| Material | $E_g$ (eV) |
|---|---|
| LiBi₄Nb₃O₁₄ | 3.0 |
| Li₃Sb (hexagonal) | 1.0 |
| dilithium oxide (Li₂O) | 8.0 |
| LiGaSiS₄ | 4.11 |
| lithium orthothiostannate | 3.54 |
| LiAg₃(RuO₃)₂ | 0.1 |